The band-gap energy is 2.5 eV for Cu2OSeO3 and 3.5 eV for LaVO4.